Measured properties

C (Fd-3m, 295 K): Approximate room-temperature thermal conductivity of carbon as graphite (P63/mmc) instead of diamond, across the layers (along c); the value itself, not a difference, against about 2200 W/(m K) that the source quotes for natural diamond by measurement -> value 6 W/(m K)
SiO2 (P3121, 300 K): Lattice thermal conductivity of SiO2 in the rutile structure (stishovite, P42/mnm) instead of quartz: the absolute value for pure single crystals at ambient pressure and room temperature, not a difference from quartz (about 15% uncertainty) by measurement -> value 80 W/(m K)
NaCl (Fm-3m, polycrystal, 295 K): thermal conductivity at 35 GPa and room temperature, just after the change from the rock-salt to the CsCl-type phase near 30 GPa, against 50 W/(m K) in the rock-salt phase at 28.4 GPa by measurement -> value 16 W/(m K)
AlN (P63mc, film, along c, 300 K): Cross-plane (along [0001]) thermal conductivity at 300 K of a 50-period GaN/AlN superlattice with nominal layers of 12 nm GaN and 12 nm AlN; interfaces are strongly interdiffused (XRD fit: 13.88 nm GaN, 3.99 nm AlN, 8.68 nm graded AlGaN) by measurement -> value 8.2 W/(m K)